| Material | Eg (eV) |
|---|---|
| NbSn2 | 0 |
| LaNb3O9 | 3.22 |
| DyNbO4 | 4.93 |
| Ti70Nb30 | 0 |